Laboratory data

- Zn0.95Ga0.05O (P63mc, doped, wurtzite): unit cell (measured) a = 3.249 Å, c = 5.206 Å
- Te0.995Se0.005 (P3221, nanostructure): unit cell (measured) c = 5.895 Å
- Ni3P (I-4, 295 K): unit cell (measured) a = 8.951 Å, c = 4.386 Å
- Fe1.02Te0.85Se0.15 (P4/nmm, 300 K): unit cell (measured) a = 3.813 Å, c = 6.212 Å
- TbCrO3 (Pnma, powder): unit cell (measured) a = 5.518 Å, b = 7.578 Å, c = 5.296 Å
- BaV13O18 (R-3): unit cell (measured) a = 12.629 Å, c = 7.012 Å, 10.09 Å³ per atom
- KBe4B3O9 (P2/c, 293 K): unit cell (measured) 9.20 Å³ per atom
- TlPbI3 (Cmcm, powder, 295 K): unit cell (measured) a = 4.622 Å, b = 14.871 Å, c = 11.814 Å